Measured properties

formula & method & unit cell \\
\hline
Co2MnSi (Fm-3m) & experiment & a = 5.65 Å \\
LiH5C3O2 (P21/c, 100 K) & experiment & 9.3 Å³ per atom \\
KAlH4 (Pnma, powder, 295 K) & experiment & a = 8.85 Å, b = 5.81 Å, c = 7.35 Å \\
Zn4Cu5Te3O18 (C2) & experiment & 11.3 Å³ per atom \\
CaV3O7 (Pnma, 250 K) & experiment & a = 10.44 Å, b = 10.37 Å, c = 5.29 Å, 13.0 Å³ per atom \\
ZrMn6Ge4.8Ga1.2 (P6/mmm, 10 K) & experiment & a = 5.14 Å, c = 8.16 Å \\
BaSe3 (P-421m, powder) & experiment & a = 7.28 Å, c = 4.25 Å \\
PrBRh3 (Pm-3m) & experiment & a = 4.21 Å, 14.9 Å³ per atom \\